The band gap is 4.1 eV for aluminium sulfide (Al2S3), 4.12 eV for Li4MgGe2S7, 2.87 eV for La5As2S9Cl3, 2.53 eV for SmSF, 1.65 eV for Cu3HoS3, 1.59 eV for copper germanium sulphide, 1.25 eV for RuS1.90, 1.73 eV for HfS1.66Se0.34, 4.4 eV for strontium gallium sulfide and 0.2 eV for Bi2Te1.6S1.4.